LiBr (Fm-3m, film): Smallest nominal thickness down to which the energy gap of a LiBr film grown on Si(001), seen by scanning tunnelling spectroscopy, shows no change with thickness (the gap neither widens nor narrows on thinning to this value) by measurement -> value 1.2 monolayers (nominal thickness)